What is the band gap of C6H6? It is approximately 8.0 eV.

The band gap is 3.9 eV in C14H10, against 2.45 eV in YH3.

It takes 3.72 eV to lift an electron across the band gap of AlH3.

For C28H20F4N6, the band gap is approximately 0.81 eV.

SrAlSiH has a 0.63 eV band gap.